Measured properties

Task: give the experimental result for CsPbBr3 (Pnma, film).
Answer: work function 5.2 eV

Task: give the experimental result for BiTeCl (P63mc, surface, (001) face, 300 K).
Answer: work function 6.2 eV

Q: What work function has been measured for U (Cmcm, polycrystal)?
A: 3.47 eV.

Task: give the experimental result for ScB2 (P6/mmm, (11-20) face).
Answer: work function 5 eV

Task: give the experimental result for SrRuO3 (Pnma, film).
Answer: work function 5.2 eV

Q: What work function has been measured for W (Im-3m, (100) face)?
A: 4.65 eV.

Q: What work function has been measured for W (Im-3m, (311) face)?
A: 4.46 eV.

Q: What work function has been measured for CsPbCl3 (Pnma, film)?
A: 4.58 eV.

Task: give the experimental result for Ag (Fm-3m, surface, fcc).
Answer: work function 4.403 eV

Task: give the experimental result for MoO3 (Pnma, monolayer, alpha-MoO3 monolayer, 300 K).
Answer: work function 6.4 eV

Q: What work function has been measured for C (Fd-3m, surface, (100) face, diamond, (2x1) reconstructed)?
A: 5.13 eV.

Q: What work function has been measured for Bi2Se3 (R-3m, surface, (001) face)?
A: 5.5 eV.

Task: give the experimental result for Mo (Im-3m, (110) face).
Answer: work function 4.95 eV

Q: What work function has been measured for Al (Fm-3m, surface, (111) face, fcc)?
A: 4.25 eV.

Task: give the experimental result for Eu (Im-3m, surface, bcc).
Answer: work function 2.5 eV

Q: What work function has been measured for RuO2 (P42/mnm, film)?
A: 6.1 eV.

Task: give the experimental result for CeB6 (Pm-3m, (111) face).
Answer: work function 2.71 eV

Task: give the experimental result for VSi2 (P6422).
Answer: work function 4.63 eV

Q: What work function has been measured for Pd (Fm-3m, surface, fcc)?
A: 5.19 eV.

Q: What work function has been measured for CeB6 (Pm-3m, (210) face)?
A: 2.4 eV.

Task: give the experimental result for Ta (Im-3m, (110) face).
Answer: work function 4.74 eV

Q: What work function has been measured for AlInP2 (F-43m, (001) face)?
A: 4.3 eV.

Task: give the experimental result for SrTi0.99Nb0.01O3 (Pm-3m, surface, (100) face, cubic perovskite).
Answer: work function 3.9 eV

Q: What work function has been measured for Sb2Te2S (R-3m, (0001) face)?
A: 5 eV.

Q: What work function has been measured for CeB6 (Pm-3m, (111) face, 300 K)?
A: 3.44 eV.

Q: What work function has been measured for LaB6 (Pm-3m, (100) face, 300 K)?
A: 2.57 eV.

Q: What work function has been measured for Co (P63/mmc, surface, (0001) face, hcp, 300 K)?
A: 5.1 eV.

Task: give the experimental result for K (Im-3m, film, 102 nm, 80 K).
Answer: work function 2.48 eV

Task: give the experimental result for SrRuO3 (Pnma, film, 9.4 nm, (001) face).
Answer: work function 4.85 eV

Q: What work function has been measured for TaS2 (P-3m1)?
A: 5.2 eV.

Q: What work function has been measured for MnTe (P63mc, film)?
A: 4.2 eV.

Task: give the experimental result for Ta (Im-3m).
Answer: work function 4.25 eV